Laboratory data

Researchers measured Cr2O3 (R-3c) and found that its elastic constant C11 is 374 GPa.
When CoO (Fm-3m) is measured, the elastic constant C11 is 255.6 GPa.
Researchers measured InPS4 (I-4) and found that its elastic constant C11 is 43.8 GPa.
Researchers measured HoVO4 (I41/amd) and found that its elastic constant C11 is 246.4 GPa.
Researchers measured WC (P-6m2) and found that its elastic constant C11 is 720 GPa.
When Fe0.56Ni0.44 (Fm-3m) is measured, the elastic constant C11 is 196 GPa.
Researchers measured YbAl3 (Pm-3m, cubic AuCu3-type, 10 K) and found that its elastic constant C11 is 193 GPa.
Researchers measured Ca3TaGa1.5Al1.5Si2O14 (P321, 296 K) and found that its elastic constant C11 is 157.6 GPa.
Researchers measured Ho2Ti2O7 (Fd-3m, cubic pyrochlore, 1.3 K) and found that its elastic constant C11 is 354 GPa.
When WSi2 (I4/mmm) is measured, the elastic constant C11 is 442.8 GPa.
Researchers measured Fe0.311Ni0.689 (Fm-3m) and found that its elastic constant C11 is 233 GPa.
When LiF (Fm-3m, 300 K) is measured, the elastic constant C11 is 111.2 GPa.